Laboratory data

ZrSe2 (P-3m1): Energy of the valence-band top at the A point relative to the Fermi level (negative = below it) in ZrSe2 with 5% of the Zr replaced by Ti, against -980 meV undoped; not the band gap itself | lab-measured | value -805 meV
PbS (Fm-3m, nanostructure, 300 K): Blue shift (positive = to higher energy) of the first exciton absorption peak of PbS quantum dots on Bi doping during synthesis, from undoped to the highest doping, 4% Bi:Pb in the precursor (about 1.4 times that by ICP-OES), at 300 K, approximate; the peak also broadens and weakens | lab-measured | value 100 meV
CrSb (P63/mmc): Third-neighbour Cr-Cr Heisenberg exchange constant J3, from the measured magnon dispersion of the A-type antiferromagnet; per pair, spin S = 3/2, positive means antiparallel spins are favoured | lab-measured | value 5.2 meV
CoBr2 (P-3m1): Exchange constant J' between adjacent Co planes in CoBr2, fitted to measured spin waves with an anisotropic effective S=1/2 Hamiltonian; negative means antiferromagnetic, favouring planes that alternate in sign | lab-measured | value -0.97 meV